Some typical values of the band gap are 0 eV for CeRh₃B₂ and 0.9 eV for BaFMgBi.